C14H8S2
Band gap: 3.25 eV

C14H14N2O2
Band gap: 2.5 eV

dimagnesium cobalt pentahydride
Band gap: 2.0 eV

MoH2Te2O8
Band gap: 3.39 eV

H2
Band gap: 15.0 eV

C26H16
Band gap: 1.4 eV

VH0.5
Band gap: 0 eV

indium(III) hydroxide (In(OH)3)
Band gap: 5.15 eV

water (H2O)
Band gap: 7.4 eV

BiB2O4(OH)
Band gap: 4.28 eV